The band gap is 2.58 eV in LiFeP2O7, against 2.03 eV in Li2MnSnSe4.

For Li, the band gap is zero.

Another example is Li2In2SiSe6, with a band gap of approximately 2.54 eV.

How wide is the band gap in LiBO2? It's 7.56 eV.

The band gap in Li4SnS4 amounts to around 3.54 eV.

Another example is Li3Ge3Se6, with a band gap of approximately 2.08 eV.

LiGe2N3 (E_g = 4.16 eV) is a wide-gap material.

Li2ZrTeO6's band gap is 4.06 eV.

For Li2La2Ti3O10, E_g = 3.64 eV.